composition & method & ordered moment [μB] \\
\hline
Sr3Ru1.94Fe0.06O7 (Ccce, doped, bilayer Ruddlesden-Popper, for Ru) & experiment & 0.5 \\
Mn6Ni16Si7 (Fm-3m, powder, Mg6Cu16Si7-type cubic G-phase, for Mn, 4 K) & experiment & 4.74 \\
Li3Ni2SbO6 (C2/m, at a low temperature, by neutron diffraction, on a powder, for Ni) & experiment & 1.62 \\
Sr2Pr(FeO3)3 (C2/c, for Fe, 5 K) & experiment & 2.58 \\
BaYMn2O5 (P4/nmm, powder, for Mn) & experiment & 2.91 \\
Ca0.85Sr0.15CuO2 (P4/mmm, for Cu) & experiment & 0.51 \\
U2SnRh2 (P4/mbm, for U) & experiment & 0.5 \\
NdCrO4 (I41/amd, at 2 K, by neutron diffraction, on a powder, for Nd) & experiment & 0.62 \\